| Compound | Eg (eV) |
|---|---|
| Na2SrSiS4 | 3.87 |
| NaHfCuS3 | 1.5 |
| Y4GaSbS9 | 2.06 |
| nickel disulfide (NiS2) | 0.27 |
| Ba2As2S4.8Se0.2 | 1.92 |
| Rb2Sn2S8 | 2.16 |